Bi3Sr is a metal (Eg = 0 eV). SrPtGe3 has no band gap: it is a metal. SrLa4Ti4O15 possesses a band gap of 3.82 eV. Consider Sr3SbN, which has a band gap of approximately 1.15 eV. BaSrInO3F is a wide-gap material with a band gap of around 4.08 eV. SrAlSiH possesses a band gap of around 0.63 eV.